Forbidden gap
- yttrium dicarbide (YC2): 0 eV
- Y0.667Cu3Ti4O12: 1.8 eV
- Y2C2Br2: 0 eV
- SrY2S4: 3.1 eV
- Pt2Si2Y: 0 eV
- Y2O2Bi: 0 eV
- CsZnYSe3: 2.41 eV
- Y3Co: 0 eV
- YIn3: 0 eV
- YGG: 6.6 eV